Experimental results

compound & method & value [A per unit Sc fraction x] \\
\hline
AlN (P63mc, film): Slope of the in-plane lattice constant a of wurtzite Al(1-x)Sc(x)N with Sc fraction x, from the linear fit 3.111 + 0.744x A for x up to 0.20; positive means Sc expands a & experiment & 0.744 \\